Table 2. Bandgap of some solids
Material	$E_g$ (eV)
CoAs2	0.35
Co2MnSi	0
Ti3Co	0
Ba2CoWO6	2.46
CoTa2	0
Co2GeO4	3.16